How wide is the band gap in Mn0.55Zn0.45GeN2? It's around 2.6 eV. Another example is Cu₆GeWSe₈, with a band gap of 1.59 eV. Consider Ag₈GeS₆, which has a band gap of about 1.39 eV. YGe is a metal, with no band gap. The conduction band of K₄GeP₄S₁₂ lies around 3.0 eV above its valence band. The accepted value for the band gap of Ba₃Ge₂O₄Te₃ is 2.08 eV.